LaTe3 has a band gap of 0 eV. It is a metal. Zn3Pb3TeP2O14 has a 4.9 eV band gap. What is the band gap of Ga2Te3? It is 1.1 eV. What is the band gap of NaScTe2? It is 1.2 eV.